Table 3. Band gap of some solids
Material	$E_g$ (eV)
K0.8Fe1.6Se2	0.5
K(NiSe)₂	0